Experiment gives Nd (Im-3m) a melting point of 1292 K.
Experiments find that Br (Cmce) has a melting point of 266 K.
Experiments find that CeMg3 (Fm-3m) has a melting point of 1073 K.
Experiments find that KZnF3 (Pm-3m) has a melting point of 1143 K.
Experiments find that HfC (Fm-3m) has a melting point of 4231 K.
Experiments find that GaSb (F-43m) has a melting point of 985 K.
Experiments find that C6H8O2 (C2/c) has a melting point of 407 K.
Experiments find that TiSi2 (Fddd) has a melting point of 1751 K.
Experiment gives NaBr (Fm-3m) a melting point of 1028 K.
Experiment gives Na2CO3 (P63/mmc) a melting point of 1124 K.
Experiments find that Ga2Se3 (F-43m, polycrystal) has a melting point of 1283 K.
Experiments find that Ca2MgSi2O7 (P-421m) has a melting point of 1727 K.
Experiments find that BaNaBO3 (C2/m) has a melting point of 1543 K.
Experiment gives Zn2V2O7 (C2/m) a melting point of 1150 K.
Experiments find that CeC2 (Fm-3m) has a melting point of 2523 K.
Experiments find that Al2Yb (Fd-3m) has a melting point of 1633 K.